Bandgap
- Al0.44In0.56P: 2.33 eV
- Te₂P₂O₉: 4.3 eV
- Rb₃Ti₃P₅O₂₀: 3.54 eV
- CeZn₃P₃: 0.37 eV
- Nb₃P: 0 eV
- FeP₂: 0.37 eV